| Material | Eg (eV) |
|---|---|
| Mo3C2 | 0 |
| Mo0.8Rh0.2 | 0 |
| MoWC2 | 0 |
| PrMo6Se8 | 0 |
| Ni2Mo3O8 | 1.7 |
| vanadyl molybdate (VMoO5) | 1.6 |